| formula | unit cell, experimental |
|---|---|
| Nb3Pt0.5Rh0.5 (Pm-3n) | a = 5.145 Å |
| ScCo2Sn (Fm-3m) | a = 6.188 Å, 14.81 Å³ per atom |
| InAgS2 (R-3m) | a = 3.76 Å, c = 19.364 Å, 19.76 Å³ per atom |
| MgCrH10O9 (P-1, 296 K) | 9.14 Å³ per atom |
| H4C3O (Pbca, 150 K) | a = 6.97 Å, b = 9.514 Å, c = 9.752 Å, 10.10 Å³ per atom |
| Ce2B5H7C4O14 (Cc, 293 K) | 11.18 Å³ per atom |
| Sn0.732In0.192Pd3.076 (Pm-3m) | a = 3.985 Å |
| Ba3Ga2P6H6O18 (R-3, 293 K) | a = 15.716 Å, c = 12.679 Å, 12.91 Å³ per atom |
| RbMnPO4 (P21, powder, 10 K) | a = 8.946 Å, b = 5.434 Å, c = 9.102 Å |
| Cs2Te5 (Cmcm) | a = 9.373 Å, b = 12.288 Å, c = 10.14 Å |
| C7H7NO6Sr (P-1, 293 K) | 10.44 Å³ per atom |
| Ti2Al5Cu (Pm-3m) | a = 3.917 Å |
| RbSF5 (Pnma) | a = 9.903 Å, b = 6.141 Å, c = 7.761 Å, 16.86 Å³ per atom |
| Na3InP2O8 (P21/m) | 11.85 Å³ per atom |
| Cs2TiI6 (Fm-3m, nanostructure) | a = 11.468 Å |
| LuAu3Al7 (R-3c, 295 K) | c = 20.913 Å |
| CsHIF7 (P-1, 120 K) | 16.32 Å³ per atom |
| Rb(MnP)2 (I4/mmm) | a = 4.062 Å, c = 13.492 Å |
| NbTiZr (Im-3m) | a = 3.4 Å |
| KMoP2O7 (P21/c) | 13.86 Å³ per atom |
| C (Fd-3m, 283 K) | a = 3.567 Å, 5.67 Å³ per atom |
| SrZn13 (Fm-3c) | a = 12.24 Å, 16.37 Å³ per atom |
| C5H10O3N2 (P212121, 12 K) | a = 7.487 Å, b = 9.497 Å, c = 9.708 Å, 8.63 Å³ per atom |
| HfTa4C5 (Fm-3m) | a = 4.484 Å |